K₂TiCu₂S₄ has a wider gap (2.04 eV) than BiSBr (1.88 eV).

CdMo₆S₈ is a metal ($E_g$ = 0 eV).

In₄S₅ is a semiconductor whose gap is 0.9 eV.

Rb₂AgPS₄'s gap is 2.6 eV.

Consider Sr₂GeGa₂S₆O, which has a gap of approximately 3.15 eV.